- C6H8O2N3F (P212121, 150 K): unit cell (measured) a = 5.188 Å, b = 7.348 Å, c = 18.717 Å, 8.92 Å³ per atom